| Crystal | Forbidden gap (eV) |
|---|---|
| Y₃Os₄Ge₁₃ | 0 |
| YIn₃ | 0 |
| YCrB₄ | 0.2 |
| Y₂Ir₂O₇ | 0.4 |
| YAl₃(BO₃)₄ | 7.5 |
| KY(WO₄)₂ | 4.3 |